Band gap
- USb2: 0 eV
- Sr2InSbO6: 4.2 eV
- Ga0.6In0.4Sb: 0.4 eV
- FeSb2Te: 0.27 eV
- BaGa2Sb2: 0.35 eV
- PbSbO2I: 2.48 eV